compound	unit cell (experimental)
Ca2MnWO6 (P21/c, powder, 10 K)	b = 5.653 Å
Rb3TlF6 (I4/mmm)	a = 6.53 Å, c = 9.43 Å, 20.11 Å³ per atom